In2Mo6Te6 is a metal (E_g = 0 eV).

Another example is Sr2CaMoO6, with a band gap of around 2.7 eV.

MoGe2 is a metallic conductor, and has no band gap.

Mo3Al2C is a metal, with no band gap.

E_g(MoTe2) = 1.0 eV.

HfMo2 has a band gap of 0 eV. It is a metal.

For Mo6S8Tb, the band gap is zero.

Mo8Ga41 is metallic, so its band gap is 0 eV.

LaMo6S8 is metallic, so its band gap is 0 eV.

Ti0.625Mo0.375 is a metal, with no band gap.